Zn3(PS4)2
Gap: 3.3 eV

ZnSnO3
Gap: 3.5 eV

Zn5In2S8
Gap: 2.84 eV

K2ZnSe2
Gap: 3.4 eV

Zn0.24Ga0.76N0.76O0.24
Gap: 2.78 eV

Na6ZnSe4
Gap: 3.0 eV

FeZnMo3O8
Gap: 1.2 eV

Ni3ZnN
Gap: 0 eV

Zn0.25Mn0.75Ga2Se4
Gap: 2.52 eV

ZnSnSb2
Gap: 0.4 eV